Tantalum (Ta) is metallic, so its band gap is 0 eV. What is the band gap of KTaN₂? It is 2.5 eV. The band gap in copper(II) tantalate amounts to about 2.4 eV. For PbTa₂V₂O₁₁, the band gap is about 2.24 eV. Tantalum nickel sulfide (Ta₂NiS₅) has a band gap of about 0.27 eV. The conduction band of Sr₅Ta₄O₁₅ lies 4.75 eV above its valence band. For RbTaGeS₅, the band gap is around 1.92 eV. Ta₂Re₃ has no band gap: it is a metal. The band gap of samarium tantalate (SmTaO₄) is around 3.68 eV. SBT (SrBi₂Ta₂O₉)'s band gap is about 4.0 eV.